Consider RhSe3, which has a forbidden gap of 0.7 eV. For elemental rhodium, the forbidden gap is zero. The valence and conduction bands of LuRhO3 are separated by 2.2 eV. $E_g$(rhodium(III) iodide) = 1.2 eV.